EuCu2SiS4 has a bandgap of approximately 2.36 eV.

Take the bandgap of Ca2CuO2Cl2 to be 2.04 eV.

Cu3V2O8 is a semiconductor. Its bandgap is 2.0 eV.

CuY has no bandgap: it is a metal.

For NaHfCuSe3, $E_g$ = 1.3 eV.

With a bandgap of 1.44 eV, Ba3In2O5Cu2S0.5Se1.5 is a semiconductor.